The energy gap is 5.3 eV in La2O2SO4, against 2.35 eV in LaS0.513Se0.487F.

The conduction band of Li2La2Ti3O10 lies 3.64 eV above its valence band.

La2Mo3O12 exhibits an energy gap of 3.6 eV.

Ir2La has an energy gap of 0 eV. It is a metal.

LaH3 is characterized by an energy gap of around 1.87 eV.